Experimental results

| formula | piezoelectric coefficient d33 [pC/N], experimental |
|---|---|
| ZnO (P63mc, on a single crystal) | 12.4 |
| AlN (P63mc) | 5.1 |